The valence and conduction bands of Cu₆PS₅Cl are separated by approximately 2.22 eV. The conduction band of Cd₄P₂Cl₃ lies approximately 2.21 eV above its valence band. For C₈H₆Cl₂N₂, the gap is 3.8 eV. It takes about 3.26 eV to lift an electron across the gap of Hg₃Bi₂S₂Cl₈.